How wide is the band gap in LaBiFe2O6? It's around 2.17 eV. Lanthanum disilicide has no band gap: it is a metal. It takes 1.8 eV to lift an electron across the band gap of LaGdCuO4. For AlLa3, the band gap is zero. LaRh2As2 is metallic, so its band gap is 0 eV. The band gap of La4Re6O19 is 0 eV, as it is metallic. Take the band gap of LiLaSiS4 to be around 3.71 eV. The band gap of lanthanum digermanide (LaGe2) is 0 eV, as it is metallic. La5Ti2AgS5O7 and CdLa2S4 have band gaps of 2.2 and 2.6 eV, respectively.